Experimental results

| compound | unit cell, lab-measured |
|---|---|
| LaIr2 (Fd-3m) | a = 7.694 Å |
| Ca3GeN (Pm-3m, powder) | a = 4.757 Å |